Pd17Se15 has an energy gap of 0 eV. It is a metal. What is the energy gap of U2Pd2In? It has none, as it is a metal. PdSbTe has no energy gap: it is a metal. Pd has no energy gap: it is a metal.